Reported measurements

NaVH2I2O9 (P21, 293 K) | experimental | unit cell 13.60 Å³ per atom
GaH10C2N (C2/c, 230 K) | experimental | unit cell 10.00 Å³ per atom
Pb2SeO4F2 (C2/c, powder) | experimental | unit cell a = 14.078 Å, b = 4.627 Å, c = 8.863 Å
AsS (P21/c) | experimental | unit cell 25.11 Å³ per atom
C14H16CuF12N2O2 (Pna21, 150 K) | experimental | unit cell a = 19.898 Å, b = 8.889 Å, c = 10.714 Å
NaNO3 (R-3c, 293 K) | experimental | unit cell a = 5.07 Å, c = 16.82 Å, 12.48 Å³ per atom
AsCSF11 (P21/c) | experimental | unit cell 14.26 Å³ per atom
ScSnPd2 (Fm-3m, powder) | experimental | unit cell a = 6.509 Å
CaCu5 (P6/mmm) | experimental | unit cell a = 5.082 Å, c = 4.078 Å
Mn3Fe2Si3 (P63/mcm, powder, 300 K) | experimental | unit cell a = 6.863 Å, c = 4.763 Å
RbPr2CuSe4 (Cmcm, 293 K) | experimental | unit cell c = 14.593 Å
NaCaCo2F7 (Fd-3m, 293 K) | experimental | unit cell a = 10.419 Å
PdGa5 (I4/mcm, powder) | experimental | unit cell a = 6.435 Å, c = 9.987 Å
Ge0.94Ti0.02Bi0.05Te (R3m, doped, rhombohedral, hexagonal setting, 300 K) | experimental | unit cell a = 4.166 Å, c = 10.621 Å
SmTl (P4/mmm) | experimental | unit cell a = 3.576 Å, c = 4.322 Å, 27.63 Å³ per atom
C24H12Cl4N4O2S8 (P-1, 293.1 K) | experimental | unit cell a = 3.757 Å, b = 12.243 Å, c = 15.804 Å
Ti0.465Fe0.475V0.06 (Pm-3m, B2 (CsCl type)) | experimental | unit cell a = 2.982 Å
K3Cr2P3S12 (P21/c) | experimental | unit cell 26.15 Å³ per atom
LiVAsO5 (Pnma) | experimental | unit cell a = 7.592 Å, b = 6.471 Å, c = 7.422 Å, 11.39 Å³ per atom
LaSO (Pbcm) | experimental | unit cell a = 5.935 Å, b = 5.935 Å, c = 13.216 Å, 19.40 Å³ per atom
CsAu3Se2 (P-3m1) | experimental | unit cell c = 5.205 Å
ThCo (Cmcm) | experimental | unit cell a = 3.74 Å, b = 10.88 Å, c = 4.16 Å
HfIN (R-3m) | experimental | unit cell a = 3.689 Å, c = 31.329 Å
Lu2V2O7 (Fd-3m) | experimental | unit cell a = 9.933 Å